The band gap is 1.74 eV in Cd₂P₃I, against 1.0 eV in LaMnPO. $E_g$(Mg₂PN₃) = 5.0 eV. For Cd₃PCl₃, $E_g$ = 2.7 eV. Consider ZnSiP₂, which has a band gap of 2.1 eV. The band gap in CoP₃ amounts to around 0.43 eV. Rb₄Pb(PSe₄)₂ possesses a band gap of approximately 2.22 eV. BaPS₃ is known to have a band gap of approximately 4.3 eV. OsP₄ is a narrow-gap material whose band gap is around 0.4 eV. The valence and conduction bands of CdAg₂(PS₃)₂ are separated by 2.49 eV.